Bandgap
- boron monophosphide: 2.0 eV
- ErB₄Rh₄: 0 eV
- MoC0.5B0.5: 0 eV
- Bi₄B₂O₉: 3.02 eV
- CsGeB₃O₇: 5.76 eV
- ytterbium hexaboride: 0.3 eV
- Cr₃B₂: 0 eV
- Pd₅B₂: 0 eV
- strontium boride: 1.0 eV
- Ga₄B₂O₉: 4.46 eV